Zinc silicon diphosphide is characterized by a band gap of 2.1 eV.

The band gap is 3.64 eV in Zn0.59Be0.41Se, against 2.38 eV in Zn0.51Mn0.49Ga2Se4.

Cu1.95Zn1.00Ge0.37Si0.64Se4 is a semiconductor with a band gap of about 1.78 eV.

CsZnYSe3's band gap is 2.41 eV.

Zn0.5Mg0.5Ga2O4 is a wide-gap material with a band gap of around 4.75 eV.

What is the band gap of Mn0.55Zn0.45GeN2? It is about 2.6 eV.

ZnSc2Se4 possesses a band gap of approximately 1.35 eV.

K2Zn3S4 has a 3.7 eV band gap.

The band gap of Zn5In2S8 is around 2.84 eV.